Experimental results

composition	bulk modulus (lab-measured) [GPa]
ThP (Fm-3m)	137
Mg3Al2Si3O12 (Ia-3d, 295 K)	172.8
La3Ni2O7 (Cmcm, bilayer Ruddlesden-Popper (2222))	143.6
NaFe4Sb12 (Im-3, powder, filled skutterudite, 300 K)	94
AgBr (Fm-3m, 300 K)	40.5
Zn(CN)2 (Pn-3m, powder, cubic, head-to-tail disordered cyanide, 300 K)	33.4
ZrSiO4 (I41/amd, zircon, tetragonal)	230
PuAs (Fm-3m)	69